Band gap
- DyCrO₃: 3.28 eV
- DyNiSb: 0.13 eV